With a band gap of around 5.4 eV, KSc(SeO3)2 is an insulator.

The band gap of KCa2Fe4As4F2 is 0 eV, as it is metallic.

What is the band gap of potassium trifluoronickelate? It is about 6.2 eV.

Elemental potassium is a metallic conductor, and has no band gap.

What is the band gap of Bi2K? It has none, as it is a metal.

KPb2Br5 is a wide-gap material whose band gap is around 4.12 eV.

Consider K3WO3F3, which has a band gap of 4.3 eV.

The valence and conduction bands of KSbS2 are separated by 1.67 eV.

How wide is the band gap in KZrCuSe3? It's around 0.9 eV.

Eg(KThCuS3) = 2.95 eV.